Reported measurements

Task: give the experimental result for AlSb (F-43m, longitudinal).
Answer: electron mass 1 m_e

Q: What electron mass has been measured for Pb0.72Sn0.28Se (Fm-3m, 4.2 K)?
A: 0.042 m_e.

Task: give the experimental result for Bi2O2Se (I4/mmm, along c).
Answer: electron mass 0.37 m_e